Some typical values of the band-gap energy are 1.49 eV for IrI₃ and 2.3 eV for TlPbI₃.